| Compound | Eg (eV) |
|---|---|
| Ge2Pd2Yb | 0 |
| K4GeP4S12 | 3.0 |